Table 3. Bandgap of some solids
Material	$E_g$ (eV)
Li	0
SrLiAl3N4	4.7
Li2W2O7	4.03
Li2In2GeSe6	2.3
Li3GaN2	4.15
Li0.2Zn0.8Ge1.2Ga0.8N3	3.16
Li2CdSnSe4	2.2
LiCl	9.4
Li4P2S6	3.74
Li0.9Zn0.1Ge1.9Ga0.1N3	3.72